Bandgap
- Bi2ZnOB2O6: 3.03 eV
- CuGa0.3Al0.7O2: 2.1 eV
- Sr2NiTeO6: 3.71 eV
- PbVO3Cl: 2.25 eV
- Be0.6Zn0.4O: 5.01 eV
- Zn2In2O5: 2.9 eV
- LaOI: 4.82 eV
- NdCoAsO: 0 eV
- Ba2In2Si3O10S: 4.64 eV
- La3TaO7: 4.6 eV